Reported measurements

| composition | value [GPa], lab-measured |
|---|---|
| Mg (P63/mmc, powder, 300 K): Pressure at which hcp Mg begins to transform to bcc on compression at 300 K (uncertainty ±2 GPa; the two phases coexist up to 61 GPa) | 46 |
| PdS (P42/m, powder, tetragonal to unidentified high-pressure metallic phase, 300 K): onset of structural transition from tetragonal semiconductor to metallic high-pressure phase, on compression | 19.5 |
| ZnSe (F-43m): Pressure of the zinc-blende (B3) to rock-salt (B1) transition of ZnSe on compression | 14.4 |
| ZrS2 (P-3m1, powder): Pressure at which trigonal 1T-ZrS2 (P-3m1) transforms to its first high-pressure phase on hydrostatic compression in methanol-ethanol, seen by Raman scattering | 5.4 |
| As (R-3m, 295 K): Hydrostatic pressure at which the atomic position parameter u of arsenic, rising under room-temperature compression, reaches 0.250, so that intralayer and interlayer As-As distances become equal (simple cubic structure) | 31.8 |
| CePd2.02Ge1.98 (I4/mmm): critical pressure, antiferromagnetic to non-magnetic | 11 |
| GeO2 (P42/mnm, 295 K): Pressure above which rutile-type GeO2 transforms to the orthorhombic CaCl2-type (Pnnm) structure on compression at ambient temperature | 25 |
| Rb (Im-3m, powder, bcc to fcc, 300 K): bcc (Rb-I) to fcc (Rb-II) | 7.6 |